SrZnSnS4 is a semiconductor. Its band gap is approximately 2.83 eV. Sr3.00N0.97O0.050Bi1.060 is a semiconductor with a band gap of about 0.89 eV. SrNi2As2 is a metallic conductor, and has no band gap. SrGa2Te4 possesses a band gap of about 0.93 eV. The band gap in Sr2WO5 amounts to 4.0 eV. Another example is SrB6, with a band gap of about 1.0 eV.